It takes 3.5 eV to lift an electron across the band gap of Gd2Ti2O7.

Rb3Ti3P5O20's band gap is about 3.54 eV.

GeIrTi has a band gap of 0 eV. It is a metal.

The band gap of Ti0.995Cu0.005O2 is approximately 3.17 eV.

The band gap of Bi3TiNbO9 is approximately 3.1 eV.

BaTiSe3 is a narrow-gap material with a band gap of 0.2 eV.